With a forbidden gap of about 3.0 eV, copper iodide (CuI) is a semiconductor.

The forbidden gap in Tm(IO₃)₃ amounts to around 4.1 eV.

The valence and conduction bands of lanthanum(III) iodide (LaI₃) are separated by 3.3 eV.

The conduction band of CuH₃C₄IN lies 2.28 eV above its valence band.

La₂C₂I₂ is a metal, with no forbidden gap.

Bi₂ClIO₂ is characterized by a forbidden gap of approximately 1.86 eV.

InI₃ (P21/c) possesses a forbidden gap of about 2.71 eV.

Going from Cs₂Au₂I₆ to AsI₃(S₈)₃, the forbidden gap rises from 1.31 eV to 2.31 eV.

What is the forbidden gap of silver periodate? It is approximately 1.69 eV.